GeS0.15Se0.85 possesses a bandgap of 1.21 eV. Ag₂PbGeS₄ and Na₂GeSe₃ have bandgaps of 1.68 and 2.6 eV, respectively. SrHgGeSe₄ possesses a bandgap of 2.42 eV. The bandgap of Tl₄GeS₄ is around 2.1 eV. The bandgap of GeSe is about 1.16 eV. Cu₂GeSe₃ is a semiconductor whose bandgap is about 0.78 eV. What is the bandgap of MnGe? It has none, as it is a metal. For CoGe, the bandgap is zero. Ta₂Ge is a metal, with no bandgap.